formula & method & value [% of metal sites] \\
\hline
TiSi2 (Fddd, 1273 K): Solubility limit of Nb on the Ti site of C54 TiSi2 at 1000 °C: lower end of the measured bracket, the limit lying between 10% and 16% of the metal sites (TiSi2-NbSi2 pseudobinary) & experiment & 10 \\